| Compound | $E_g$ (eV) |
|---|---|
| nickel difluoride | 9.0 |
| LaFS0.25Se0.75 | 2.28 |